Reported measurements

When RbPr2CuSe4 (Cmcm, 293 K) is measured, the unit cell is a = 4.237 Å. When Bi2B8O15 (P21, 293 K) is measured, the unit cell is 11.91 Å³ per atom. When HoSI (Pmmn) is measured, the unit cell is c = 9.205 Å. Researchers measured C6H4O2N3SCl (P21/c, 180 K) and found that its unit cell is 12.48 Å³ per atom. Researchers measured Ag6Si2O7 (P21) and found that its unit cell is a = 5.304 Å, b = 9.753 Å, c = 15.928 Å. When Cs2KTbCl6 (Fm-3m, powder) is measured, the unit cell is a = 11.129 Å. When BiAgOS (P4/nmm, powder, tetragonal ZrSiCuAs type) is measured, the unit cell is a = 3.913 Å, c = 9.228 Å. When TaNbVTi (Im-3m, BCC solid solution) is measured, the unit cell is a = 3.243 Å. Researchers measured CaH2CClO3 (C2/m, 297 K) and found that its unit cell is b = 7.38 Å. When EuO (Fm-3m, 10 K) is measured, the unit cell is a = 5.127 Å. Researchers measured C6H9O2N2Cl (P-1) and found that its unit cell is 9.52 Å³ per atom. Researchers measured CuC3NClO3 (P21/c) and found that its unit cell is 18.62 Å³ per atom. When ICl3 (P-1) is measured, the unit cell is a = 5.48 Å. Researchers measured PdTe0.6Pb0.4 (P63/mmc) and found that its unit cell is a = 4.155 Å, c = 5.69 Å. Researchers measured La2Co3Ge5 (Ibam, powder, orthorhombic U2Co3Si5 type) and found that its unit cell is a = 9.883 Å, b = 11.983 Å, c = 5.943 Å. When Tb3CoGaS7 (P63, powder) is measured, the unit cell is a = 9.584 Å. Researchers measured NaIO2F2 (Cmcm) and found that its unit cell is a = 6.929 Å. When SrCd2P2 (P-3m1, powder) is measured, the unit cell is c = 7.269 Å. Researchers measured MgAg (Pm-3m) and found that its unit cell is a = 3.23 Å, 16.85 Å³ per atom. When EuPd2Ge2 (I4/mmm, ThCr2Si2-type tetragonal) is measured, the unit cell is a = 4.376 Å, c = 10.072 Å. Researchers measured CsTm2Cu3Se5 (Cmcm) and found that its unit cell is a = 4.094 Å, b = 14.662 Å, c = 17.176 Å, 23.43 Å³ per atom. When Na (Im-3m, 5 K) is measured, the unit cell is a = 4.225 Å, 37.71 Å³ per atom. When Ce0.9694Pr0.0306O2 (Fm-3m, nanostructure) is measured, the unit cell is a = 5.433 Å. Researchers measured PrBPd3 (Pm-3m) and found that its unit cell is a = 4.194 Å, 14.75 Å³ per atom.